| Crystal | Bandgap (eV) |
|---|---|
| SrCrO₄ | 2.44 |
| CrB | 0 |
| CrAsRh | 0 |
| CrSi₂ | 0.35 |
| CrFeO₃ | 1.67 |
| CsSnCl₃ | 2.8 |
| Cs₃Bi₂Cl₉ | 3.28 |
| Cs₂Sb₂Sn₃S₁₀ | 2.34 |
| CsIn0.33W1.67O6 | 3.5 |
| Cs₂HgSe₂ | 2.9 |